Y2Fe14B has no energy gap: it is a metal. YNi4B has no energy gap: it is a metal. Uranium tetraboride is a metal ($E_g$ = 0 eV). Ytterbium hexaboride is characterized by an energy gap of 0.3 eV. The energy gap of YCo3B2 is 0 eV, as it is metallic. For AlBMo, the energy gap is zero.